Some typical values of the bandgap are 0 eV for YCo9Si4 and 0 eV for CeCoGe2.